| Compound | E_g (eV) |
|---|---|
| BaSn₂S₅ | 2.35 |
| Ba0.4Sr0.6Nb2O6 | 3.35 |